Some typical values of the gap are 0 eV for CePtSi, 0 eV for W₅Si₃, 0 eV for LuSi and 1.2 eV for IrSi₃As₃.